Table 1. Band gap of some solids
Material	E_g (eV)
ScTlS₂	1.51
LaFS0.51Se0.49	2.35
ZnLu₂S₄	3.7
Rb₂Au₂Cd₂S₄	2.81